BaPd(SeO₃)₂ is known to have a band gap of around 2.15 eV. BaCu₃InS₄ is characterized by a band gap of around 2.02 eV.